KHg is metallic, so its band gap is 0 eV. Tl2HgGeSe4 is characterized by a band gap of about 1.28 eV. KHgSb has a 0.2 eV band gap. Mercurous iodide (HgI)'s band gap is approximately 2.37 eV. Hg2Cl2 has a 3.5 eV band gap. CaHg3 is a metallic conductor, and has no band gap.